GdV₂BiO₈
Band gap: 2.6 eV

BiRh
Band gap: 0 eV

Ni₃Bi₂S₂
Band gap: 0 eV

Sr₃BiN
Band gap: 0.89 eV

CaBi₂
Band gap: 0 eV

Bi₂Fe₄O₉
Band gap: 2.1 eV

BiTaO₄
Band gap: 2.7 eV

ZnBi₂O₆
Band gap: 1.8 eV

Bi₂Se₃
Band gap: 0.27 eV

BiTeI
Band gap: 0.38 eV